The gap of magnesium metaniobate (MgNb2O6) is 4.2 eV. Take the gap of NaAu(IO3)4 to be around 2.6 eV. What is the gap of cadmium metastannate (CdSnO3)? It is about 3.0 eV. For Sr2Sb2Se3O2, the gap is 1.72 eV.